The band gap is 2.24 eV for Bi4Cl3IO4, 1.52 eV for Cs2SnI3.18Br2.82, 2.31 eV for AsI3(S8)3, 1.02 eV for Cs2TiI6, 2.4 eV for Pb0.9Cd0.1I2 and 1.79 eV for BiOI.